When PdSe2 (Pbca, for the 3d5/2 line, counted from the valence band's top, by photoemission, on a single crystal, for Se) is measured, the core-level binding energy is 54.6 eV.
Researchers measured TiTe2 (P-3m1, for the 2p3/2 line, counted from the Fermi level, at room temperature, by x-ray photoemission, on a cleaved single crystal, for Ti) and found that its core-level binding energy is 454.9 eV.
When Sr3Ru2O7 (Ccce, for the 3d5/2 line, counted from the Fermi level, at its screened peak, at 300 K, by x-ray photoemission, on a single crystal, for Ru) is measured, the core-level binding energy is 280.76 eV.
When FeSe (P4/nmm, for the 3d5/2 line, counted from the Fermi level, by x-ray photoemission, on a cleaved single crystal, for Se) is measured, the core-level binding energy is 54.15 eV.
When BN (P63/mmc, for the 1s line, counted from the valence band's top, by x-ray photoemission, for N) is measured, the core-level binding energy is 396.1 eV.
Researchers measured CoSi2 (Fm-3m, for the 2p3/2 line, counted from the Fermi level, by synchrotron photoemission, on a film, for Si) and found that its core-level binding energy is 99.4 eV.
When YH2 (Fm-3m, give or take 0.2, for the 3d5/2 line, counted from the Fermi level, by hard x-ray photoemission, on a film, for Y) is measured, the core-level binding energy is 156.4 eV.